The bandgap is 2.43 eV for Cu3NbS3.2Se0.8, 0 eV for CeCu2Ge2, 2.75 eV for copper tantalum sulfide, 2.3 eV for Cu2Ga2.4ZnS5.6, 1.2 eV for Cu2S (chalcocite), 2.23 eV for LiCu3TiS4, 0 eV for ScCu, 1.9 eV for copper(II) niobate (CuNb2O6), 2.28 eV for Cu0.665Ga0.635Ge0.36S2 and 0.94 eV for copper cadmium tin selenide (Cu2CdSnSe4).